Energy gap
- BiCu: 0 eV
- MgBi2O6: 1.8 eV
- Cs2BiAgBr6: 2.19 eV
- Bi2Pd: 0 eV
- Bi2O2NCN: 1.8 eV
- Na0.5Bi2.5Nb2O9: 3.46 eV
- Nb3Bi: 0 eV
- BiSnSbO6: 2.83 eV
- PbBi4Te7: 0.2 eV
- Sr2F2Bi0.667S2: 1.85 eV